Experimental results

RhGe4 (P3121, 290 K) by measurement -> unit cell a = 6.19 Å, c = 7.81 Å
CeNi3.5Ga1.5 (P6/mmm) by measurement -> unit cell a = 5.03 Å, c = 4.1 Å
H7C6BrNCl (P-1, 293 K) by measurement -> unit cell 12.3 Å³ per atom
C3H6O3N10 (P1, 296 K) by measurement -> unit cell 9.5 Å³ per atom
U0.8Lu0.2O2 (Fm-3m) by measurement -> unit cell a = 5.41 Å
Na2CoS2O6 (P212121, 100 K) by measurement -> unit cell a = 6.65 Å, b = 10.22 Å, c = 17.29 Å, 13.4 Å³ per atom
Bi4Br2O5 (P21) by measurement -> unit cell 19.9 Å³ per atom
Na4Li5B3O9 (C2/c) by measurement -> unit cell 10.0 Å³ per atom
CaBiOF (P4/nmm) by measurement -> unit cell a = 3.79 Å, c = 13.59 Å, 24.4 Å³ per atom
HIO3 (P212121) by measurement -> unit cell a = 5.49 Å, b = 5.84 Å, c = 7.66 Å, 12.3 Å³ per atom
C11H9 (P21, 100 K) by measurement -> unit cell 9.8 Å³ per atom
C4H3BrN2 (P21/c, 193 K) by measurement -> unit cell b = 12.55 Å